According to lab measurements, W18O49 (P2/m) has a unit cell of a = 18.334 Å, b = 3.786 Å, c = 14.044 Å.
According to lab measurements, SrCaMnRuO6 (Pnma, 295 K) has a unit cell of a = 5.466 Å, b = 7.717 Å, c = 5.458 Å.
According to lab measurements, AlVFe2 (Fm-3m, powder) has a unit cell of a = 5.763 Å.
According to lab measurements, Pr3Pd6Sb5 (Pmmn) has a unit cell of c = 9.994 Å.
In the laboratory, SrIrO3 (C2/c, monoclinically distorted 6H hexagonal BaTiO3 type) shows a unit cell of a = 5.604 Å, b = 9.618 Å, c = 14.17 Å.
According to lab measurements, MnCo1.56Ge0.44 (P63/mmc, powder, hexagonal Laves, 2x2x1 superstructure of MgZn2 type) has a unit cell of a = 9.572 Å.
In the laboratory, Dy2Ni0.87Si2.95 (P6/mmm, 295 K) shows a unit cell of a = 3.959 Å, c = 4.026 Å.
According to lab measurements, EuMnPF (P4/nmm, 293 K) has a unit cell of a = 4.029 Å, c = 8.95 Å, 18.16 Å³ per atom.
In the laboratory, TbH2 (Fm-3m) shows a unit cell of a = 5.246 Å, 12.03 Å³ per atom.
In the laboratory, BiIO4 (Pca21, 296 K) shows a unit cell of a = 5.658 Å, b = 11.039 Å, c = 5.748 Å, 14.96 Å³ per atom.
According to lab measurements, Tb2CuTe2S2O14 (P-1, 298 K) has a unit cell of 13.54 Å³ per atom.
According to lab measurements, NaUB6HO15 (Cc, 273 K) has a unit cell of 11.84 Å³ per atom.
In the laboratory, SmH2 (Fm-3m) shows a unit cell of a = 5.363 Å.
According to lab measurements, Cr3B7BrO13 (F-43c) has a unit cell of a = 12.134 Å, 9.30 Å³ per atom.
In the laboratory, BaFe2As2 (I4/mmm) shows a unit cell of a = 3.963 Å, c = 13.022 Å.
According to lab measurements, YH9C4N2O8 (Pca21, 290 K) has a unit cell of a = 18.298 Å, b = 6.581 Å, c = 7.584 Å, 9.51 Å³ per atom.
According to lab measurements, AgYSiS4 (P21/c, 298 K) has a unit cell of c = 6.562 Å.
In the laboratory, B6Pb3O11F2 (P21, 293 K) shows a unit cell of 11.32 Å³ per atom.
In the laboratory, C26H12F2N2O4 (P21/c, 295 K) shows a unit cell of a = 16.538 Å, b = 8.393 Å, c = 7.205 Å.
According to lab measurements, BaSn0.94Sb0.06O3 (Pm-3m) has a unit cell of a = 4.13 Å.
According to lab measurements, GdOs2PC (Cmcm) has a unit cell of a = 3.827 Å.
According to lab measurements, Bi1.09Gd0.06Sb0.85Te3 (R-3m, doped, rhombohedral tetradymite (Bi2Te3 type), hexagonal setting) has a unit cell of a = 4.34 Å, c = 30.56 Å.
According to lab measurements, CuH14C5Br4N2 (P212121, 298 K) has a unit cell of a = 9.193 Å, b = 10.341 Å, c = 14.255 Å, 13.03 Å³ per atom.
According to lab measurements, FeS2 (Pnnm) has a unit cell of a = 4.445 Å, b = 5.425 Å, c = 3.386 Å, 13.61 Å³ per atom.
In the laboratory, AgH8C6BrN2 (P21/c, 293 K) shows a unit cell of 11.34 Å³ per atom.
In the laboratory, HC6OF5 (Cc, 292 K) shows a unit cell of 12.02 Å³ per atom.
In the laboratory, SrCu2Sn2 (C2/m) shows a unit cell of a = 11.197 Å, b = 4.322 Å, c = 4.859 Å.
According to lab measurements, NiH4C2S4N2 (P21/c, 100 K) has a unit cell of 14.81 Å³ per atom.
In the laboratory, UB2Ru3 (P-3) shows a unit cell of a = 10.953 Å, c = 5.935 Å, 12.85 Å³ per atom.
According to lab measurements, KFe1.966Co0.034As2 (I4/mmm) has a unit cell of c = 13.871 Å.
According to lab measurements, YbCd6 (I23) has a unit cell of a = 15.638 Å, 22.76 Å³ per atom.
In the laboratory, SnSe (Pnma, orthorhombic Pnma layered, Pnma setting, 295 K) shows a unit cell of a = 11.518 Å, b = 4.162 Å, c = 4.444 Å.